Band gap
- Ta3Si: 0 eV
- Li2In2SiSe6: 2.54 eV
- LaSi5: 0 eV
- Mg2Ge0.2Si0.8: 0.79 eV
- CeCu2Si2: 0 eV
- Al4SiO8: 7.7 eV